With a forbidden gap of 3.0 eV, LiBi4Nb3O14 is a semiconductor.

With a forbidden gap of 2.6 eV, RbPb2Nb3O10 is a semiconductor.

Nb3B4 is a metallic conductor, and has no forbidden gap.

The forbidden gap of NbN is 0 eV, as it is metallic.

CuNbO3 (monoclinic) has a 2.0 eV forbidden gap.

NbC0.5 has no forbidden gap: it is a metal.

PbFe0.5Nb0.5O3 is characterized by a forbidden gap of 2.67 eV.

The conduction band of LiNb0.55Ta0.45O3 lies about 3.97 eV above its valence band.

ZrNb6 has no forbidden gap: it is a metal.

DyNbO4's forbidden gap is 4.93 eV.